Table 5. Band-gap energy of some solids
Material	E_g (eV)
CaAl2Si2	0
Ir2Si2Th	0
Ta5Si3	0
TiSiRu2	0.24
OsSiZr	0
Sr2Si5N8	4.68
FeSi4P4	1.18
Mn15Si26	0.7
Cu2Sn0.5Si0.5S3	1.4
Ca2Si	0.9